The band gap is 0 eV for Nb2Ru3, 0 eV for BiRu, 0.38 eV for ruthenium tetraphosphide, 1.8 eV for Tl3SbS3, 2.65 eV for ZnHg3S2Cl4, 4.14 eV for magnesium thioaluminate (MgAl2S4), 1.46 eV for ZrSSe, 1.4 eV for Cu2Sn0.5Si0.5S3, 3.73 eV for SrGe2O3S2 and 1.05 eV for PbSnS2.